RuSi0.5Ge0.5 is a narrow-gap material whose band gap is 0.2 eV. GePtYb is metallic, so its band gap is 0 eV. The band gap of CeFe2Ge2 is 0 eV, as it is metallic. Take the band gap of SrMnGe2O6 to be about 3.39 eV. Cu1.96Zn0.99Ge0.28Si0.74Se4 possesses a band gap of about 1.86 eV. Take the band gap of Pb2GeSe4 to be approximately 1.42 eV. The accepted value for the band gap of Sr3GeOSe4 is 3.52 eV. Zinc germanium dinitride is characterized by a band gap of 3.3 eV. The accepted value for the band gap of Sr2ZnGe2OS6 is about 3.3 eV. LaNi2Ge2 has no band gap: it is a metal.